Take the band gap of Ni(HO)2 to be 3.5 eV. For C4H10N2O4, the band gap is 5.1 eV. Consider GdBrH2, which has a band gap of about 2.66 eV. Going from C28H20F4N6 to K2HC3N3O3, the band gap rises from 0.81 eV to 4.94 eV. Take the band gap of H2O to be 7.4 eV.